Mn₅Ge₃ has a band gap of 0 eV. It is a metal.

With a band gap of 3.34 eV, K₁₀Zn₄Ge₄S₁₇ is a wide-gap material.

For iron digermanide (FeGe₂), the band gap is zero.

Na₂SrGeS₄ is characterized by a band gap of 3.8 eV.

What is the band gap of Ge₁₂Pt₄Th? It has none, as it is a metal.

Pb0.88Ge0.12Se is characterized by a band gap of about 0.28 eV.

Li₂In₂GeS₆ has a band gap of approximately 3.45 eV.

The band gap of YGe is 0 eV, as it is metallic.

Uranium digermanide (UGe₂) has no band gap: it is a metal.

The conduction band of SrCdGeSe₄ lies 1.9 eV above its valence band.